ZnCaOS has a band gap of about 3.7 eV. Consider Pb9Sb8S21, which has a band gap of 1.5 eV. For Sm2Mn3Sb4S12, the band gap is 1.5 eV. RuS2 is a semiconductor with a band gap of about 1.3 eV. It takes around 3.1 eV to lift an electron across the band gap of ZnS0.7O0.3. What is the band gap of ZrSnS3? It is about 1.16 eV. Na2In2SiS6 is a wide-gap material with a band gap of around 3.27 eV. KSb5S8 possesses a band gap of approximately 1.82 eV. The valence and conduction bands of Rb2Hg6S7 are separated by 1.55 eV. The conduction band of CsGdZnS3 lies 3.7 eV above its valence band.